| Compound | E_g (eV) |
|---|---|
| B12Sc | 0 |
| ScNb(PbO3)2 | 3.2 |
| Cu3ScS3 | 1.86 |
| Sc2Se3 | 2.13 |
| ScCuCa0.03O2 | 3.9 |
| Sc2S3 | 2.8 |